{"formula": "RbI (Fm-3m): Pressure at which RbI transforms from the NaCl-type (B1) to the CsCl-type (B2) structure (1e9 dyne/cm2 is 1 kbar)", "source": "measured", "value [1e9 dyne/cm2]": 3.97}